| formula | value [K], experimental |
|---|---|
| Mn3WO6 (R3, polycrystal): Antiferromagnetic ordering temperature of Mn2FeWO6 (one Mn in three replaced by Fe), from the peak in magnetisation at fields of 1 T and below | 70 |
| EuO (Fm-3m, film): Ferromagnetic Curie temperature of a fully relaxed (zero strain) 170 nm (001) EuO film, the reference for a film under +1.0% biaxial tensile strain on the same substrate | 69 |